Eg(CsAl0.33W1.67O6) = 3.5 eV.

It takes 6.0 eV to lift an electron across the band gap of scandium oxide.

BaTeH₂(OF₂)₂ (Eg = 5.9 eV) is an insulator.

Take the band gap of silver carbonate (Ag₂CO₃) to be 2.5 eV.

Ba₂ZnCu₂(SeO)₂ exhibits a band gap of about 2.22 eV.

KSrCO₃F is an insulator whose band gap is 6.36 eV.

The band gap of LaZnAsO is about 1.5 eV.

Bi₄MoWO₁₂ (Eg = 2.59 eV) is a semiconductor.

Trilead tetraoxide (Pb₃O₄) is a semiconductor. Its band gap is around 2.14 eV.

How wide is the band gap in AgBiSeO? It's about 0.95 eV.